KPAuSe₃
Bandgap: 1.93 eV

K₂PdBr₄
Bandgap: 1.82 eV

K₃AgSn₃Se₈
Bandgap: 1.8 eV

KBiFe₂O₅
Bandgap: 1.6 eV

KZrCuSe₃
Bandgap: 0.9 eV

K₂Cd(SeO₃)₂
Bandgap: 4.77 eV